For gadolinium sesquioxide, Eg = 5.3 eV.

Ba₂GdSbO₆ is a wide-gap material with a forbidden gap of about 4.46 eV.

With a forbidden gap of 6.4 eV, Gd₃Sc₂Ga₃O₁₂ is an insulator.

The forbidden gap is 4.3 eV in KGd(WO₄)₂, against 2.55 eV in gadolinium sesquisulfide.

Gd₂SO₂ (Eg = 4.6 eV) is a wide-gap material.

GdMo₆Se₈ has no forbidden gap: it is a metal.

It takes about 2.9 eV to lift an electron across the forbidden gap of Gd₂InSbO₇.

What is the forbidden gap of GdRh₃B? It has none, as it is a metal.

For Ga2Se1.2Te1.8, the forbidden gap is 1.3 eV.